Table 4. Band gap of some solids
Material	$E_g$ (eV)
Sc6NiTe2	0
TeI (α)	1.32
CuTeI	1.4
CuSeTe	0
Rb2Te	3.3
MgZn3Te4	2.4